TeY is a metal (E_g = 0 eV).

Take the band gap of Cs2LiYBr6 to be approximately 5.7 eV.

The conduction band of YInO3 lies 3.8 eV above its valence band.

It takes approximately 4.0 eV to lift an electron across the band gap of Y3Si5N9O.